Band gap
- Cu2ZnSn0.8Si0.2Se4: 1.3 eV
- Na2Zn2S3: 3.6 eV
- ZnGa2Te4: 1.35 eV
- Zn0.07Ga0.93N0.93O0.07: 2.89 eV
- ZnP2 (P41212): 2.21 eV
- ZnLa2Se4: 1.86 eV